Experiments find that YVO3 (Pnma, perovskite, RIXS at O K edge) has a band gap of 1.7 eV.
Experiment gives Fe2O3 (R-3c, film, corundum (alpha), UV-vis absorption) a band gap of 2.1 eV.
Experiment gives LiBa2InS4 (P21/c, diffuse reflectance) a band gap of 3.0 eV.
Experiment gives NiPS3 (C2/m) a band gap of 1.6 eV.
Experiments find that KZrCuSe3 (Cmcm, powder, diffuse reflectance) has a band gap of 0.9 eV.
Experiments find that PtSb2 (Pa-3, 10 K) has a band gap of 0.1 eV.
Experiments find that Cs2AgBiBr6 (Fm-3m, film, optical absorption) has a band gap of 2.3 eV.
Experiments find that Sn0.98Na0.02S (Pnma, UV-vis-NIR diffuse reflectance, 300 K) has a band gap of 1.2 eV.
Experiments find that Ag2Nb4O11 (R3c) has a band gap of 3.1 eV.
Experiment gives Ga0.51In0.49P (F-43m, disordered zinc blende, spectroscopic ellipsometry, 300 K) a band gap of 1.9 eV.
Experiment gives Ag2Te3Mo3O16 (C2) a band gap of 2.9 eV.
Experiments find that AgIn5Te8 (P-42m, optical) has a band gap of 1.1 eV.